RbTaGeS5 is a semiconductor. Its gap is 1.92 eV.

The gap of RbCuZrSe3 (0.95 eV) is narrower than that of RbPb2Br5 (3.51 eV).

The accepted value for the gap of Rb6Ta4S25 is around 2.35 eV.

Bi2Rb is a metallic conductor, and has no gap.

RbGeCl3 is characterized by a gap of 3.9 eV.